Consider YVSe₂O₈, which has a bandgap of 2.7 eV. IrOsY is a metallic conductor, and has no bandgap. Y₂S₃ is characterized by a bandgap of around 2.58 eV. YMo₆S₈ is a metal (E_g = 0 eV). The bandgap of Xe is 9.3 eV. The bandgap of MoWC₂ is 0 eV, as it is metallic.